The energy gap is 0 eV for LaRu2As2, 0 eV for La5Rh4, 0 eV for LaRuSi3, 0 eV for LaOs4As12, 2.56 eV for LaSO, 3.9 eV for La4Ti3O12, 0.4 eV for LaZn3P3, 2.0 eV for CuLa3GeSe7, 0.73 eV for LaCd3P3 and 2.03 eV for LaFe0.5Mo0.5O3.